The band gap is 0 eV for BiPd, 2.69 eV for ZnBi12O20, 3.36 eV for CBTi (CaBi4Ti4O15), 0.7 eV for trilithium bismuthide, 1.2 eV for CuBi(PSe3)2 and 0 eV for Bi3In5.